{"formula": "NbSi2 (P6422): Relative increase of the unit cell volume of hexagonal C40 (Ti,Nb)Si2 solid solution per at.% of Nb added in place of Ti (positive means expansion with Nb, so replacing Nb by Ti shrinks the cell)", "source": "lab-measured", "value [% per at.% Nb]": 0.034}